Table 4. Band gap of some solids
Material	$E_g$ (eV)
trimagnesium diarsenide (Mg₃As₂)	2.6
Tl₂Sn(AsS₃)₂	1.68
magnesium silicon arsenide (MgSiAs₂)	1.83
LaZnAsO	1.5